Band gap
- BiB₂O₄F: 4.43 eV
- Sr₂ScO₃F: 5.38 eV
- PrSF: 2.6 eV
- calcium difluoride: 12.0 eV